U3Si is metallic, so its bandgap is 0 eV. The bandgap in C4H19Cs19Hg7N4Se19 amounts to 2.1 eV. For CdLa2O2Se2, Eg = 3.3 eV. For NaAsSe2, the bandgap is about 1.87 eV. ZrSSe is a semiconductor whose bandgap is 1.46 eV. The bandgap of Ag2BaSiSe4 is 1.83 eV. For In0.4Ga1.6HgSe4, Eg = 1.99 eV. Eg(SrSe) = 3.81 eV. Eg(TlSbSe2) = 0.82 eV. Ga0.8In1.2Se3 is a semiconductor. Its bandgap is around 2.19 eV.